Band gap
- Si4P4Ru: 1.9 eV
- SmCo9Si4: 0 eV
- zirconium monosilicide (ZrSi): 0 eV
- LaRhSi2: 0 eV